BaZnSnSe₄ is characterized by a band gap of approximately 1.88 eV.

For BaSF, the band gap is around 2.7 eV.